Reported measurements

| formula | value [eV], lab-measured |
|---|---|
| CdTe (F-43m): Thermal activation energy for electron emission to the conduction band from the dominant deep trap in Ga-doped CdTe, assigned to the Ga DX centre | 0.33 |
| YVO4 (I41/amd): Drop in the band gap of YVO4 at the transition from the zircon type (I41/amd) to the scheelite type (I41/a) near 7.4 GPa, zircon minus scheelite (positive means that the gap narrows) | 1.05 |